Ba₃SiSe₅
Band gap: 2.58 eV

BaY₂NiO₅
Band gap: 2.3 eV